For K₂Zn₃S₄, $E_g$ = 3.7 eV.

KAgPSe₃ is a semiconductor. Its bandgap is 2.39 eV.

K₂CsSb exhibits a bandgap of 1.0 eV.

What is the bandgap of Berthollet's salt? It is about 8.0 eV.

KBiP₂S₆ ($E_g$ = 2.3 eV) is a semiconductor.

The valence and conduction bands of potassium iron disulfide are separated by 0.35 eV.

The bandgap is 3.0 eV in K₄GeP₄S₁₂, against 1.46 eV in KCu₃S₂.

K₂ZnSe₂ possesses a bandgap of about 3.4 eV.

KTbSe₄ is a semiconductor. Its bandgap is 1.65 eV.